{"formula": "Bi2Te3 (R-3m): Slope of the thermal (resistivity-derived) band gap of bulk Bi2Te3, extrapolated to 0 K, with hydrostatic pressure (not biaxial strain), from 1 to 30 000 atm; negative means the gap narrows under compression, here from 0.171 eV to 0.104 eV", "source": "measured", "value [10^-6 eV/atm]": -2}